Values from experiment

- In0.9542Cd0.0458 (I4/mmm): unit cell (experimental) c = 4.808 Å
- PH3O4 (P21/c, 295 K): unit cell (experimental) 9.25 Å³ per atom
- RbVH4O2F4 (C2/c): unit cell (experimental) 11.90 Å³ per atom
- HoMn6Ge6 (P6/mmm): unit cell (experimental) a = 5.23 Å, c = 8.155 Å
- TiNi3 (P63/mmc): unit cell (experimental) a = 5.096 Å, c = 8.304 Å, 11.67 Å³ per atom
- Ba3Pb5 (Cmcm): unit cell (experimental) a = 11.154 Å, b = 9.049 Å, c = 11.37 Å
- Sr0.9955Pr0.003Ti0.1Zr0.9O3 (Pnma): unit cell (experimental) a = 5.758 Å, b = 8.154 Å, c = 5.796 Å
- Ba(Si3N4)2 (Imm2, powder): unit cell (experimental) a = 7.932 Å, b = 9.344 Å, c = 4.836 Å
- AsS (P21/c): unit cell (experimental) 25.04 Å³ per atom
- CeAgPb (P63/mmc): unit cell (experimental) a = 4.836 Å, c = 7.67 Å
- GaCl2 (Pnna): unit cell (experimental) a = 7.223 Å, b = 9.721 Å, c = 9.542 Å, 27.92 Å³ per atom
- C8H6CrO4 (P-1, 137 K): unit cell (experimental) 11.65 Å³ per atom
- TbGa3Os (Pm-3m): unit cell (experimental) a = 6.408 Å, 17.54 Å³ per atom
- NO2 (Im-3, 100 K): unit cell (experimental) a = 7.753 Å, 12.94 Å³ per atom
- EuBi2BrO4 (P4/mmm): unit cell (experimental) a = 3.901 Å, c = 9.179 Å, 17.46 Å³ per atom
- BAs (F-43m): unit cell (experimental) a = 4.78 Å
- Ag2H3C6SClO4 (P21/c, 295 K): unit cell (experimental) 12.55 Å³ per atom
- Ge (P43212, simple tetragonal st12 (Ge-III)): unit cell (experimental) a = 5.927 Å, c = 6.969 Å
- C7H11N3O2S (P-1, 273 K): unit cell (experimental) 9.69 Å³ per atom
- NdTlS2 (R-3m): unit cell (experimental) a = 4.129 Å, c = 22.22 Å
- RbCrF5 (Pmc21, 200 K): unit cell (experimental) a = 5.515 Å, b = 7.653 Å, c = 10.181 Å
- Nb5Ga13 (Cmmm): unit cell (experimental) a = 3.778 Å, b = 40.335 Å, c = 3.778 Å, 15.99 Å³ per atom
- MnNb2O6 (Pbcn): unit cell (experimental) a = 14.424 Å, b = 5.761 Å, c = 5.084 Å, 11.73 Å³ per atom
- Rb3BP2 (C2/c): unit cell (experimental) a = 9.533 Å, b = 9.229 Å, c = 9.418 Å